Table 7. Bandgap of some solids
Material	Eg (eV)
Cs2Sn2Br3I3	1.56
Cs3Bi0.8Sb1.2Br9	2.45
InBr	2.13
RbBr	7.4
Hg2TeBr3	2.03
Cs2AgTlBr6	0.95